ZrIrSb
Band gap: 1.9 eV

copper antimony diselenide (CuSbSe2)
Band gap: 1.1 eV

AgSb0.3Bi2.7S5
Band gap: 0.6 eV

CuSbPbS1.5Se1.5
Band gap: 1.06 eV